Sr2Ni0.6Zn0.4TeO6
Band gap: 3.8 eV

LaNiAl
Band gap: 0 eV

Bi₃Ni
Band gap: 0 eV

SrNi₂Ge₂
Band gap: 0 eV